How wide is the band gap in CuHgSCl? It's approximately 1.52 eV. For Cu₂MgSiS₄, E_g = 3.2 eV. The valence and conduction bands of barium copper sulfide fluoride are separated by 3.2 eV. The valence and conduction bands of Li₃CuO₃ are separated by around 0.88 eV. Sr₂GaO₃CuS (E_g = 2.43 eV) is a semiconductor. CuPd is metallic, so its band gap is 0 eV. The band gap in dicopper telluride (Cu₂Te) amounts to approximately 1.04 eV. For copper manganese antimonide (MnCuSb), the band gap is zero. KThCuS₃ has a wider band gap (2.95 eV) than Cu1.93Zn0.98Si1.03Se4 (2.22 eV).